| Material | $E_g$ (eV) |
|---|---|
| AgCrSe2 | 0.5 |
| PbCrO4 | 2.3 |
| Cr3B2 | 0 |
| CeCrGe3 | 0 |